Experimental results

- YSb (Fm-3m): melting point (experimental) 2583 K
- C24H12 (P21/c): melting point (experimental) 710 K
- Eu2O3 (Im-3m): melting point (experimental) 2622 K
- As2Se3 (P21/c): melting point (experimental) 650.1 K